Some typical values of the band gap are 3.2 eV for CuCrO2 and 0 eV for YCr6Ge6.